The band gap of RbTaN2 (2.5 eV) is narrower than that of GaN (3.4 eV).

BaNbO2N is a semiconductor. Its band gap is around 1.7 eV.

LuN ($E_g$ = 1.6 eV) is a semiconductor.

CaSnN2 is a semiconductor. Its band gap is 2.3 eV.

It takes about 2.2 eV to lift an electron across the band gap of Y2Ta2O5N2.

C8H22N2O20 possesses a band gap of approximately 4.01 eV.

The conduction band of C4H4N6O5 lies approximately 2.45 eV above its valence band.

With a band gap of approximately 5.06 eV, Na2H3C3N3O4 is an insulator.

Zn2NBr's band gap is around 3.28 eV.